Take the bandgap of BiSbYO₄Cl to be about 2.35 eV. The accepted value for the bandgap of dicesium uranium hexachloride (Cs₂UCl₆) is 3.17 eV. For PbBiO₂Cl, Eg = 2.55 eV. Ce₃Pt₃Sb₄ exhibits a bandgap of 0.08 eV. CeNi₂ is a metal, with no bandgap. CeYbS₃ is characterized by a bandgap of around 1.3 eV. The bandgap of Ce₃Al is 0 eV, as it is metallic. Ce₃Br(SiS₄)₂ exhibits a bandgap of 2.82 eV. What is the bandgap of Ce₃Sn? It has none, as it is a metal. The bandgap of cerium monosilicide (CeSi) is 0 eV, as it is metallic.